How wide is the band gap in CoGeTe? It's about 0.6 eV.

Pb5Ge3O11 is characterized by a band gap of 3.2 eV.

GeAs2 is a semiconductor. Its band gap is approximately 1.06 eV.

The band gap of Pb2GeSe4 (1.42 eV) is narrower than that of GeI2 (2.59 eV).

CePt4Ge12 is a metal (E_g = 0 eV).

The band gap in GeV4S8 (F-43m) amounts to 0.3 eV.

Sr2CdGe2OS6 has a band gap of 3.13 eV.

How wide is the band gap in Ge(SeO3)2? It's 5.27 eV.

What is the band gap of V2GeC? It has none, as it is a metal.